With a forbidden gap of about 3.03 eV, Ti0.77Ge0.23O2 is a wide-gap material. For MgTiO₃, Eg = 3.7 eV. K0.8Ti1.73Li0.27O4 is a wide-gap material. Its forbidden gap is 3.79 eV. TiAl is a metal (Eg = 0 eV). Ti0.25Zr0.75 is a metal (Eg = 0 eV). For TiB, the forbidden gap is zero. OsTi is a metal, with no forbidden gap. The forbidden gap of BaTiS₃ (0.3 eV) is narrower than that of Dy₄Ti(SeO)₄ (0.31 eV). The forbidden gap of Ti₅Si₃ is 0 eV, as it is metallic.